| Crystal | Band gap (eV) |
|---|---|
| LiInS2 | 3.57 |
| InSb2Se4Br | 1.35 |
| La2Ni2In | 0 |
| CsInSn2S6 | 2.47 |
| TlInSe2 | 1.21 |
| Ba3ScInO5Cu2S2 | 2.41 |
| KInSnS4 | 2.3 |
| CeNiIn4 | 0 |
| InAs0.66P0.34 | 0.7 |
| UIn3 | 0 |